LiSrAlF6 possesses a band gap of 10.4 eV. NdSF is a semiconductor with a band gap of about 2.6 eV. BaMgF4 exhibits a band gap of approximately 9.5 eV. Zn2NF is a semiconductor whose band gap is 2.8 eV. Eg(GaF3) = 9.8 eV. NaF is known to have a band gap of around 11.5 eV.